Laboratory data

Experiment gives InS (Pnnm, electroreflectance, 290 K) a smallest direct gap of 2.45 eV. Experiments find that WS2 (P63/mmc, film, optical) has a smallest direct gap of 2.01 eV. Experiment gives SrZn2P2 (P-3m1, film, photoluminescence peak) a smallest direct gap of 1.74 eV. Experiments find that Al0.5In0.5P (F-43m, 5 K) has a smallest direct gap of 2.69 eV. Experiments find that CdI2 (P-3m1, 4-layer polytype, film, 150 nm, optical absorption, 295 K) has a smallest direct gap of 3.6 eV. Experiments find that SrTe (Fm-3m, optical spectroscopy) has a smallest direct gap of 3.6 eV. Experiment gives Ga2O3 (R-3c, film, corundum (alpha), UV-Vis absorption) a smallest direct gap of 5.6 eV. Experiment gives SnS (Pnma, film, orthorhombic Pbnm, UV-vis-NIR absorption) a smallest direct gap of 1.41 eV. Experiment gives GdN (Fm-3m, film, rocksalt, optical measurement, 300 K) a smallest direct gap of 1.3 eV. Experiments find that Mo0.957La0.043S2 (P63/mmc, nanostructure, UV-visible absorption) has a smallest direct gap of 1.68 eV. Experiment gives ZrNiSn (F-43m, half-Heusler, optical reflectivity with Kramers-Kronig analysis) a smallest direct gap of 1.0 eV. Experiments find that CdI2 (P63mc, at an unstated temperature, by optical reflectivity, on a single crystal) has a smallest direct gap of 3.8 eV. Experiment gives Ga2O3 (R-3c, film, corundum (alpha), UV-Vis optical transmittance, 300 K) a smallest direct gap of 5.4 eV. Experiment gives ZnCu2GeS4 (Pmn21, electrolyte electroreflectance, 300 K) a smallest direct gap of 2.38 eV. Experiment gives FeSi2 (Cmce, film, beta-FeSi2, reflectance and transmittance inversion, 10 K) a smallest direct gap of 0.93 eV. Experiment gives BiSI (Pnma, room-temperature photoluminescence peak) a smallest direct gap of 1.63 eV.